CePt is a metal, with no forbidden gap. What is the forbidden gap of Ce₃Pt₃Sb₄? It is approximately 0.08 eV. The forbidden gap of LaPt₂ is 0 eV, as it is metallic. The forbidden gap of PuPt₃ is 0 eV, as it is metallic. Mn₃Pt is a metallic conductor, and has no forbidden gap. The forbidden gap of PtTl₂ is 0 eV, as it is metallic.